Some typical values of the band gap are 2.22 eV for Cu1.93Zn0.98Si1.03Se4, 2.88 eV for BaGa2SiSe6, 1.63 eV for Cu2BaSnSe2S2 and 1.8 eV for Se (hexagonal).